Cu0.88Ga0.815Ge0.17S2 is known to have a bandgap of about 2.15 eV.

$E_g$(CuInS0.4Se1.6) = 0.99 eV.

For Al2Cu, the bandgap is zero.

Copper aluminium disulphide (CuAlS2) is known to have a bandgap of about 3.5 eV.

The accepted value for the bandgap of CuSm3GeS7 is 2.29 eV.

CuFe2Ge2 is a metallic conductor, and has no bandgap.